The band gap of CsAu is about 2.5 eV. For Cs2Au2I6, E_g = 1.31 eV. The band gap in CsSnI2Br amounts to about 1.4 eV. The accepted value for the band gap of Cs3Bi0.96Sb1.04Br9 is 2.47 eV. CsPb2Cl5 exhibits a band gap of around 4.27 eV. The band gap of Cs2Ag2SnS4 (2.72 eV) is narrower than that of CsF (9.9 eV). CsSnCl3 (E_g = 2.8 eV) is a semiconductor. CsTe2O6 is a semiconductor whose band gap is 1.36 eV. For CrSb2, the band gap is around 0.16 eV.